Values from experiment

formula & method & refractive index \\
\hline
MoPbO4 (I41/a, at 632.8 nm, along c) & experiment & 2.3 \\
Sr2SiO4 (P21/c, at 656 nm, greatest principal value) & experiment & 1.8 \\
Cu2SO5 (C2/m, at 589 nm, greatest principal value) & experiment & 1.9 \\
CaTiO3 (Pnma, at 589 nm) & experiment & 2.4 \\
CdS (P63mc, at 589.3 nm, in the basal plane) & experiment & 2.5 \\
CsAlTiO4 (Imma, at 589 nm, greatest principal value) & experiment & 1.7 \\
LiInS2 (Pna21, at 1064 nm, middle principal value, 293 K) & experiment & 2.2 \\
AlN (P63mc, film, at 400 nm, wurtzite, in the basal plane, 300 K) & experiment & 2.1 \\
CuGa0.95In0.05S2 (I-42d, at 886 nm, chalcopyrite, in the basal plane, 300 K) & experiment & 2.6 \\
Ag2SO4 (Fddd, powder, at 589 nm, greatest principal value) & experiment & 1.8 \\
Ca5P3O12F (P63/m, at 589 nm, along c) & experiment & 1.6 \\
Na2SeO4 (Fddd, powder, at 589 nm, greatest principal value) & experiment & 1.5 \\
Eu2SiO4 (P21/c, at 589 nm, least principal value, 295 K) & experiment & 1.9 \\
MoS2 (R3m, 3-layer polytype, at 1520 nm, in the basal plane) & experiment & 4.1 \\
SO2 (Aea2, film, at 670 nm, 85 K) & experiment & 1.5 \\
CaSiSnO5 (C2/c, at 589 nm, least principal value) & experiment & 1.8 \\
PbSO4 (Pnma, at 589 nm, middle principal value) & experiment & 1.9 \\
NaP(HO)6 (P212121, at 589 nm, middle principal value) & experiment & 1.5 \\
TlClO4 (Pnma, powder, at 589 nm, greatest principal value) & experiment & 1.6 \\
SnPS3 (Pc, at 633 nm, greatest principal value) & experiment & 3.1 \\
Si (Fd-3m, at 2140 nm, diamond) & experiment & 3.4 \\
Al0.657Ga0.343N (P63mc, at 632.8 nm, along c) & experiment & 2.2 \\
N2H12CuCl4O2 (P42/mnm, powder, at 589 nm, in the basal plane) & experiment & 1.7 \\
RbClO3 (R3m, powder, at 589 nm, in the basal plane) & experiment & 1.6 \\
Na2SO4 (Fddd, at 589 nm, greatest principal value) & experiment & 1.5 \\
CsClO4 (Pnma, powder, at 589 nm, least principal value) & experiment & 1.5 \\
Si (Fd-3m, at 2000 nm) & experiment & 3.5 \\
ZnO (P63mc, film, in the basal plane) & experiment & 1.9 \\
CaMg0.97Fe0.03SiO4 (Pnma, at 589 nm, middle principal value) & experiment & 1.6 \\
PbO (Pbcm, at 670.7 nm, least principal value) & experiment & 2.5 \\
Ge3(BiO3)4 (I-43d) & experiment & 2.1 \\
BaF2 (Fm-3m, at 2000 nm, 295 K) & experiment & 1.5 \\